For potassium vanadium antimonide (KV3Sb5), the band gap is zero.

For V3Re, the band gap is zero.

BaTa2V2O11 is known to have a band gap of 2.36 eV.

Going from hexavanadium tridecaoxide to Cu3O4V, the band gap rises from 0.12 eV to 1.17 eV.

Manganese pyrovanadate (Eg = 1.75 eV) is a semiconductor.